Table 7. Forbidden gap of some solids
Material	$E_g$ (eV)
Ba2CoWO6	2.46
cobalt diarsenide	0.35
U3Sb4Co3	0
cobalt gallate	3.55